The accepted value for the gap of Cu7GeSe5I is approximately 1.37 eV.

Ge(SeO3)2 is characterized by a gap of around 5.27 eV.